| Crystal | Band gap (eV) |
|---|---|
| BaGa2SnSe6 | 1.95 |
| Ba1.25Sr0.75ZnWO6 | 3.34 |
| Ba2B5O9Cl | 6.56 |
| BaOs4Sb12 | 0 |
| BaBrF | 8.3 |
| BaZr0.999Bi0.001O3 | 4.9 |
| BaTaO2N | 1.8 |
| BaO3Os | 0 |
| Ba2TbBiO6 | 0.92 |
| Ag2BaGeSe4 | 1.57 |